Experiments find that SiC (P63mc, 8-layer polytype, at 584 nm) has a birefringence of 0.0377.
Experiment gives Sn3PO5F (P21/c, at 546 nm) a birefringence of 0.117.
Experiments find that Na0.3K0.7Ag2PS4 (I-42m, at 546.1 nm) has a birefringence of 0.24.
Experiments find that KSrCO3F (P-6m2, at 1064 nm) has a birefringence of 0.1049.